The band-gap energy is 2.29 eV for ZnIn2S4 (hexagonal), 2.1 eV for ZnCdSe2, 1.93 eV for SrZnSiSe4 and 3.1 eV for Na2ZnSnS4.